Reported measurements

Measurements on Nb0.2Ta0.8S2 (R3m, 3-layer polytype) yield a unit cell of a = 3.338 Å, c = 17.88 Å. By experiment, one obtains for LuBRh3 (Pm-3m) a unit cell of a = 4.137 Å, 14.16 Å³ per atom. By experiment, one obtains for Ca2CuO3 (Immm) a unit cell of a = 3.259 Å, b = 3.779 Å, c = 12.239 Å, 12.56 Å³ per atom. By experiment, one obtains for C14H18CoN2O5 (P1, 210 K) a unit cell of 11.38 Å³ per atom.